Table 5. Band gap of some solids
Material	E_g (eV)
EuGa2Te4	1.1
Cu0.88Ga0.815Ge0.17S2	2.15